formula, source, value [GPa]
"MgSe (Fm-3m): Pressure at which rock-salt MgSe, on compression, begins to transform continuously to the FeSi-type (B28) structure (uncertainty ±8 GPa)", experimental, 99
"PtSe2 (P-3m1, 295 K): Pressure at which the Eg Raman mode of PtSe2 splits on compression at room temperature, taken by the authors as a lowering of the lattice symmetry (Eg and A1g both harden with pressure)", experimental, 4.3
"InP (F-43m, 295 K): Zero-pressure bulk modulus B0 = -V dP/dV of zinc-blende InP, from a Murnaghan fit to its volume against pressure up to 10.8 GPa at room temperature (with B0' = 4)", experimental, 76
"C22H14 (P-1, powder): Zero-pressure bulk modulus B0 of pentacene, from a Murnaghan fit to the unit-cell volume measured under hydrostatic pressure from 0 to 9 GPa (uncertainty 1.0 GPa; fitted V0 = 696.0 A^3, B0' = 6.4)", experimental, 9.6